Values from experiment

Experiment gives Li2O (Fm-3m, 298 K) a formation enthalpy of -598 kJ/mol.

Experiment gives RuO2 (P42/mnm, 298.15 K) a formation enthalpy of -313.5 kJ/mol.

Experiments find that TeO2 (P43212) has a formation enthalpy of -321.6 kJ/mol.

Experiments find that UN (Fm-3m, 298.15 K) has a formation enthalpy of -290.4 kJ/mol.

Experiment gives YF3 (Pnma, at 298 K) a formation enthalpy of -1718 kJ/mol.

Experiment gives InP (F-43m, 298 K) a formation enthalpy of -75 kJ/mol.

Experiments find that TaPd3 (I4/mmm) has a formation enthalpy of -144.4 kJ/mol.

Experiments find that La2Zr2O7 (Fd-3m, powder, 298 K) has a formation enthalpy of -4102 kJ/mol.

Experiments find that Li2Ca (P63/mmc) has a formation enthalpy of -8.701 kJ/mol.

Experiments find that EuI2 (P21/c, 298 K) has a formation enthalpy of -574.6 kJ/mol.

Experiment gives DyClO (P4/nmm, powder) a formation enthalpy of -986.2 kJ/mol.

Experiment gives MnF2 (P42/mnm, powder, 298 K) a formation enthalpy of -856.2 kJ/mol.